What is the band gap of silver(I) molybdate? It is about 3.38 eV. The band gap in gadolinium orthochromite amounts to 3.21 eV. Take the band gap of Na6Si3S8O to be approximately 3.57 eV. Ti0.997V0.003O2 has a band gap of about 3.16 eV. Y2O2Bi is metallic, so its band gap is 0 eV. Yttrium niobate (YNbO4) is a wide-gap material with a band gap of 4.4 eV.